Ba2Si5N8 has a band gap of about 4.43 eV.

The accepted value for the band gap of Al2SiO5 is 9.4 eV.

For BaSiN2, Eg = 4.1 eV.

What is the band gap of NiSi? It has none, as it is a metal.